Band-gap energy
- LaS1.86Se0.14: 2.5 eV
- CsHgSbSe3: 1.65 eV
- Cu2I2Se6: 1.95 eV
- BaFe1.79Se3: 0.3 eV
- Zn0.25Mn0.75Ga2Se4: 2.52 eV
- Li2CdSnSe4: 2.2 eV